| Material | E_g (eV) |
|---|---|
| thallium(I) chloride | 3.2 |
| Ba3FeS4Cl | 1.65 |
| mercury dichloride | 4.4 |
| TiCo | 0 |